Some typical values of the band gap are 3.7 eV for Pr2TeO6 and 0.77 eV for Co2Ge3Te3.